Bi2Te1.6S1.4 is a narrow-gap material with a bandgap of 0.2 eV. Take the bandgap of Zn0.88Mn0.12Te to be 2.32 eV. Ga2Se1.2Te1.8 exhibits a bandgap of approximately 1.3 eV. K2Cd3Te4 has a bandgap of 2.26 eV. BeTe has a 2.8 eV bandgap. Se0.5Te0.5's bandgap is 0.75 eV. Cd0.245Hg0.755Te is a narrow-gap material. Its bandgap is 0.14 eV. It takes about 0.25 eV to lift an electron across the bandgap of SiBiTe3. K2ZnTe2 exhibits a bandgap of 3.0 eV. For CoTe2, the bandgap is zero.